What is the bandgap of Nb4N3? It has none, as it is a metal. The conduction band of Ca2BN2Cl lies around 3.99 eV above its valence band.